The band-gap energy is 0.58 eV for KPbBiSe3, 2.16 eV for K2Sn2S8, 3.9 eV for KPb2C2O6F, 2.3 eV for K4Ce2Ta10O30, 0 eV for K8Na3Tl13, 3.8 eV for K2SrTa2O7, 2.46 eV for K4GeSe4, 1.8 eV for K7NbAs4, 1.82 eV for dipotassium tetrabromopalladate and 1.38 eV for potassium hexaiodotellurate.